Measured properties

compound, source, value [% of the initial volume]
"KNO3 (Pnma): Volume increase when aragonite-type Pnma KNO3 (phase II, cell measured at 125 °C) turns into the rhombohedral calcite-type phase I (cell measured at 134 °C), whose nitrate groups are orientationally disordered, so that it is not an ordered R32 crystal", lab-measured, 0.71